| Material | Band gap (eV) |
|---|---|
| Cu3NbS3.2Se0.8 | 2.43 |
| HgS | 2.0 |
| Pu₃S₄ | 0.5 |
| YbS | 1.0 |
| C₃H₇NO₂S | 4.68 |
| SnS1.76Se0.24 | 1.95 |
| NaInS0.5Se1.5 | 2.48 |
| KSb₅S₈ | 1.82 |
| MoWS₄ | 1.4 |
| LaSO | 2.56 |